Experiment gives EuIn2P2 (P63/mmc, along c, fitted above 80 K, by magnetic susceptibility, on a single crystal) an effective paramagnetic moment of 7.9 μB.

Experiment gives CuGeHo (P63mc) an effective paramagnetic moment of 11 μB.

Experiment gives HoIr2Si2 (I4/mmm, in the basal plane, with the field along [100], fitted from 200 to 380 K, from the inverse magnetic susceptibility, on a single crystal) an effective paramagnetic moment of 11 μB.

Experiments find that BaHo2O4 (Pnma, up to 300 K, from a Curie–Weiss fit, on a powder) has an effective paramagnetic moment of 11 μB.